The band gap in AgBiO₃ amounts to around 0.87 eV. How wide is the band gap in BiCoO₃? It's 1.7 eV. Going from Mg3Sb1.5Bi0.5 to TlBiS₂, the band gap rises from 0.28 eV to 0.4 eV. Bi₁₂SnO₂₀ possesses a band gap of around 2.86 eV. Bi₂Rb has no band gap: it is a metal.